| Compound | E_g (eV) |
|---|---|
| LiIn(IO3)4 | 4.27 |
| NbI5 | 1.0 |
| BiTeI | 0.38 |
| SbI3 | 2.3 |